| Crystal | E_g (eV) |
|---|---|
| cobalt diphosphide | 0.34 |
| Ag6PS5Br | 1.95 |
| LiMgP | 2.43 |
| P (black) | 0.3 |